Ba2GdInSe5 is known to have a band gap of 2.24 eV. It takes around 1.41 eV to lift an electron across the band gap of Gd2CuO4.